compound, source, Curie temperature [K]
CoMnO3 (R-3), lab-measured, 391
Ca2FeOsO6 (P21/c), lab-measured, 320
"Ni3S4 (Fd-3m, roughly)", lab-measured, 20
"Y2V2O7 (Fd-3m, on a bulk sample)", lab-measured, 68
"CaMn4Cu3O12 (Im-3, by magnetisation, on a polycrystal)", lab-measured, 355
"HoInPd (P-62m, by magnetisation and heat capacity)", lab-measured, 23
"VPt3 (Pm-3m, roughly, by remanent magnetisation measurements)", lab-measured, 240
"Dy5Pd2In4 (Pbam, by magnetic susceptibility, on a polycrystal)", lab-measured, 88
"TbMn6Sn6 (P6/mmm, by neutron diffraction, on a single crystal)", lab-measured, 420
"Nb3CrS6 (P6322, where helical order sets in, by muon spin rotation, on single crystals)", lab-measured, 129.6
GdPt (Pnma), lab-measured, 66
"CeAgSb2 (P4/nmm, by specific heat, on a single crystal)", lab-measured, 9.6
"HoCrO4 (I41/amd, by magnetic susceptibility, on a polycrystal)", lab-measured, 18
"PrCo9Si4 (I4/mcm, roughly, of the Co moments, by magnetisation, heat capacity and resistivity, on a polycrystal, for Co)", lab-measured, 24
"YbNi4P2 (P42/mnm, of the Yb moments, by ac susceptibility, on a polycrystal, for Yb)", lab-measured, 0.17
GdGa (Cmcm), lab-measured, 183
"PuP (Fm-3m, by magnetisation measurements)", lab-measured, 126
MnNiO3 (R-3), lab-measured, 437
V6PbO11 (P63mc), lab-measured, 90
CsMnF4 (P4/n), lab-measured, 18.9
FePt (P4/mmm), lab-measured, 750
"Ho3NiGe2 (Pnma, of the Ho moments, to a mixed antiferromagnetic–ferromagnetic order, by magnetic measurements, for Ho)", lab-measured, 43
"K4Fe3F12 (R-3m, by magnetisation and neutron diffraction, on a powder)", lab-measured, 120
Fe5SiB2 (I4/mcm), lab-measured, 784